For Tb2Al3Si2, the bandgap is zero. YAl3(BO3)4 has a 7.5 eV bandgap.